| Compound | Bandgap (eV) |
|---|---|
| C18H14N2O2S2 | 2.46 |
| Ag2WO4 | 3.21 |
| KTiNbO5 | 3.6 |
| CaSnO3 | 4.4 |